HfV2 is metallic, so its band gap is 0 eV.

HfMo2 is a metal, with no band gap.

What is the band gap of Pd2HfIn? It has none, as it is a metal.

The accepted value for the band gap of LaHfO2N is about 3.35 eV.